In0.14Ga0.86Sb has an energy gap of around 0.55 eV. HoNiSb's energy gap is around 0.15 eV. Na(FeSb3)4 has no energy gap: it is a metal. CrSb2 is known to have an energy gap of about 0.16 eV. What is the energy gap of Zr5Sb3? It has none, as it is a metal. Bi1.5Sb0.5YO4Cl is a semiconductor. Its energy gap is 2.1 eV. HgSb4S8 is a semiconductor. Its energy gap is around 1.68 eV. With an energy gap of approximately 2.71 eV, Bi3SbO7 is a semiconductor. For ScPdSb, $E_g$ = 0.23 eV. It takes 2.05 eV to lift an electron across the energy gap of Cs(SbS2)2.